Strontium pyroniobate (Sr₂Nb₂O₇) has a 3.9 eV band gap. For SrGeOS₂, $E_g$ = 3.9 eV. Sr(SbO₃)₂ is a wide-gap material with a band gap of around 5.0 eV. The accepted value for the band gap of SrTiN₂ is 1.63 eV. Strontium yttrium niobate's band gap is 3.9 eV. Take the band gap of Sr₅Nb₄O₁₅ to be about 4.04 eV.